For Ba₃GeO, E_g = 0.58 eV. With a bandgap of about 3.52 eV, Ba₂ZnTeO₆ is a wide-gap material. Ba₂SnSe₃F₂ is a semiconductor. Its bandgap is about 2.49 eV. BaZn₂As₂ (E_g = 0.23 eV) is a narrow-gap material. For BaHgSe₂, E_g = 1.56 eV. Ba₂Bi₃ has no bandgap: it is a metal. BaPt₂Sb₂ is a metal, with no bandgap. BaFe₄As₁₂ has no bandgap: it is a metal. Dibarium nitride (Ba₂N) has no bandgap: it is a metal. Consider lithium barium fluoride, which has a bandgap of around 9.8 eV.